Lead hexaferrite (PbFe₁₂O₁₉) possesses a bandgap of 2.3 eV.

The bandgap in ytterbium manganite (YbMnO₃) amounts to about 1.35 eV.

Lead bismuth oxybromide's bandgap is 2.47 eV.

The bandgap in diniobium pentoxide (Nb₂O₅) amounts to 3.4 eV.

CsMg0.25W1.75O6 (Eg = 3.5 eV) is a wide-gap material.

Take the bandgap of lithium iron(III) pyrophosphate (LiFeP₂O₇) to be around 2.58 eV.

For cobalt(III) oxide, Eg = 1.8 eV.

How wide is the bandgap in thulium chromite (TmCrO₃)? It's around 3.29 eV.

BT4 possesses a bandgap of about 3.7 eV.

YBa₂Cu₃O₆ exhibits a bandgap of about 1.7 eV.